RbCdCO3F exhibits a band gap of 5.35 eV.

The valence and conduction bands of RbZn4As3 are separated by about 0.58 eV.

Eg(rubidium iodide) = 6.1 eV.

Rb2Sn4S9 has a band gap of 2.56 eV.